| formula | unit cell, measured |
|---|---|
| Cs3Sb0.14Bi1.86Br9 (P-3m1) | a = 7.96 Å, c = 9.84 Å |
| Ba0.776K0.224O2 (I4/mmm, 290 K) | a = 3.83 Å, c = 6.83 Å |
| Cs3AlAs2 (P21/c) | a = 11.46 Å, b = 8.83 Å, c = 19.45 Å |
| Gd3Ru2Ge3 (Cmcm) | a = 4.26 Å, b = 10.91 Å, c = 14.03 Å |
| C20H16 (P21/c, 173 K) | a = 5.71 Å, b = 9.07 Å, c = 14.42 Å |
| SO2 (Aea2, 143 K) | a = 6.07 Å, b = 5.94 Å, c = 6.14 Å, 18.4 Å³ per atom |
| C22H20N2O3 (P1, 150 K) | 9.8 Å³ per atom |
| Al3Ni2 (P-3m1) | a = 4.04 Å, c = 4.9 Å |
| Er2Be2SiO7 (P-421m, tetragonal, 300 K) | a = 7.26 Å, c = 4.74 Å |
| C9H6CoN6O2 (C2/m, 200 K) | 10.9 Å³ per atom |
| Zn0.35Cd0.65S (P63mc) | a = 4.01 Å, c = 6.55 Å |
| FeMnVGa (Fm-3m, disordered L2_1-type Heusler, Fe/Mn mixed 50:50, 300 K) | a = 5.83 Å |
| BaEr2Te4 (Pnma, 153 K) | a = 13.6 Å, b = 4.42 Å, c = 16.05 Å |
| MnNi6O8 (Fm-3m) | a = 8.32 Å, 9.6 Å³ per atom |
| K2CuH14C4N6O8 (P21/c) | 10.2 Å³ per atom |
| C10H9NO2 (P-1, 100 K) | 9.3 Å³ per atom |
| CaAl2Ga2 (I4/mmm) | a = 4.28 Å, c = 11.02 Å, 20.2 Å³ per atom |
| C9H5BrNO2 (P21, 110 K) | 10.9 Å³ per atom |
| Tm4Zn5Ge6 (Cmc21) | a = 4.19 Å, b = 18.41 Å, c = 15.11 Å, 19.4 Å³ per atom |
| RbTiAsO5 (Pna21, 295 K) | a = 13.26 Å, b = 6.68 Å, c = 10.77 Å, 14.9 Å³ per atom |
| BaSr3(MoO4)4 (I41/a) | a = 5.46 Å, c = 12.25 Å |
| PdBiSe (P213) | a = 6.43 Å |
| NH4N3 (Pmna) | b = 3.81 Å |
| AgNiF3 (Pm-3m, powder) | a = 3.94 Å |